| Compound | Band gap (eV) |
|---|---|
| TiIrSb | 2.4 |
| CaBi4Ti4O15 | 3.36 |